Table 7. Band gap of some solids
Material	$E_g$ (eV)
Cd0.245Hg0.755Te	0.14
CdP4	1.0
CdCr2S4	1.6
CdSnSBr2	2.72
MnCd4Te5	1.72
Cd4SiSe6	1.95
CsCdCeSe3	2.4
Zn0.11Cd0.89Se	1.82
SrCdSiS4	3.61
Eu(CdP)2	1.23